The band gap is 2.5 eV for RbTaN₂, 2.5 eV for C₁₄H₁₄N₂O₂, 0 eV for La₃Ni₂B₂N₃, 2.78 eV for Zn0.24Ga0.76N0.76O0.24, 0 eV for Ba₃N, 4.56 eV for Y₄AlSiNO₈, 6.18 eV for CH₄N₂O, 1.55 eV for Sn₃N₄, 0 eV for NbN0.8 and 1.3 eV for Cu(NCS)₂.